The valence and conduction bands of GeBi4Te7 are separated by 0.21 eV. Bismuth stannate has a wider band gap (2.75 eV) than PbBi4Te7 (0.2 eV). Cs3Sb0.48Bi1.52Cl9 is known to have a band gap of around 2.88 eV. Lithium bismuthate (Eg = 1.63 eV) is a semiconductor. Bi2Pb has a band gap of 0 eV. It is a metal. The band gap of Bi(SbTe2)3 is 0.17 eV. For Y2O2Bi, the band gap is zero. Bi2CrO6 has a wider band gap (2.05 eV) than AgPbBiSe3 (0.48 eV).